The forbidden gap of AuGa2 is 0 eV, as it is metallic. It takes about 1.5 eV to lift an electron across the forbidden gap of nickel gallium sulfide. Ga0.8In1.2Se3 exhibits a forbidden gap of about 2.19 eV. The forbidden gap is 2.67 eV in CdGa2S2Se2, against 0.88 eV in Tl2InGaTe4. The valence and conduction bands of Zn3Ga2Te6 are separated by 1.53 eV.